Another example is LaZnPO, with a gap of 1.5 eV. LaRh₂As₂ has a gap of 0 eV. It is a metal. The gap of LaNi is 0 eV, as it is metallic. For La₅Rh₄, the gap is zero.